Band gap
- SeTh: 0 eV
- Co₃Th₇: 0 eV
- ThNi₅: 0 eV
- Ba₂ThCu₂S₅: 1.86 eV
- ThTl₃: 0 eV
- ThNiAsN: 0 eV